Measured properties

composition, source, value [mol% Sc]
LiNbO3 (R3c): Scandium content at which the ferroelectric Curie temperature of Sc-doped congruent LiNbO3 peaks; the Curie temperature rises with Sc up to this content and falls beyond it, experimental, 1.2